ScCuCa0.01O2 has a bandgap of 3.91 eV. Cu0.88Ag0.1InTe2 has a bandgap of around 0.96 eV.